GeIrZr has a band gap of 0 eV. It is a metal.

It takes around 3.78 eV to lift an electron across the band gap of Rb2ZrCl4Br2.

BaHf0.176Zr0.824S3 is a semiconductor with a band gap of around 1.88 eV.

Zr3Tl is a metal (E_g = 0 eV).

For Zr0.2Ti0.8S3, the band gap is 1.19 eV.

Os2Zr is a metal (E_g = 0 eV).